Mg10Ir19B16 has no band gap: it is a metal.

The band gap of cesium magnesium trichloride is approximately 8.5 eV.

TlMg is a metal, with no band gap.

Sr2Mg(BO3)2 is an insulator. Its band gap is 7.21 eV.